LaFePO has no bandgap: it is a metal.

TlSbP₂Se₆ (Eg = 1.68 eV) is a semiconductor.